Table 7. Band gap of some solids
Material	E_g (eV)
CdDy2S4	2.5
dysprosium orthovanadate	3.72
dysprosium	0
DyV2BiO8	2.66
ZnDy2S4	3.1
Lu0.5Dy0.5VO4	3.64
dysprosium orthochromite (DyCrO3)	3.28
dysprosium oxychloride	5.72
Dy4O4Se3	1.32
CsDyZnS3	3.84